For PtS2, $E_g$ = 0.95 eV. CuGaS1.5Se0.5's band gap is 2.29 eV. SmMo6S8 is a metal, with no band gap. Sr2GeGa2S6O possesses a band gap of 3.15 eV. CrSbS3 is a semiconductor. Its band gap is around 0.9 eV. Rb2Hg6S7 is a semiconductor. Its band gap is about 1.55 eV.